The band gap of Cu₂Lu is 0 eV, as it is metallic. Mg₂Cu is a metal (Eg = 0 eV).